What is the band gap of cadmium metastannate? It is 3.0 eV. CeRhSn is a metallic conductor, and has no band gap. Ni3Sn is a metallic conductor, and has no band gap. Consider CsSn2Br5, which has a band gap of around 3.3 eV. KBa2SnS4Cl is characterized by a band gap of around 2.3 eV. K2Na2Sn3S8 (Eg = 2.38 eV) is a semiconductor.